LGSe (LiGaSe2) has a band gap of 3.57 eV.

Nb3Se5Cl7 has a band gap of around 1.49 eV.

The band gap of In2Mo15Se19 is 0 eV, as it is metallic.

E_g(Sr0.25Pb1.75GeSe4) = 1.45 eV.